The energy gap is 8.3 eV for barium fluoride bromide (BaBrF), 2.7 eV for Hg3Te2Br2, 1.56 eV for Cs2Sn2Br3I3, 3.0 eV for CsHgBr3, 5.7 eV for strontium bromoiodide, 2.3 eV for CsSn0.28Ge0.72Br3, 4.03 eV for Cs2SnCl4.86Br1.14, 7.5 eV for sodium bromide (NaBr), 1.65 eV for titanium oxybromide and 2.6 eV for silver bromide.